Reported measurements

compound, source, melting point [K]
CuMn3As2 (Pnma), experimental, 1170
CeTl3 (Pm-3m), experimental, 1330
Na2S5 (Pnma), experimental, 531
"Cs2FeP2Se6 (P21/c, powder)", experimental, 1040
KCl (Fm-3m), experimental, 1040
SmSF (P4/nmm), experimental, 1590
K2MgSi5O12 (Ia-3d), experimental, 1360
GaI3 (P21/c), experimental, 485
Lu (P63/mmc), experimental, 1940
C18H22N4O4 (P-1), experimental, 406
Sr2NbAlO6 (Fm-3m), experimental, 2010
SiO2 (Fd-3m), experimental, 2000
C5FeO5 (C2/c), experimental, 252
SiBr4 (Pa-3), experimental, 278
C9H8ClNO3 (P-1), experimental, 381
Hf (Im-3m), experimental, 2510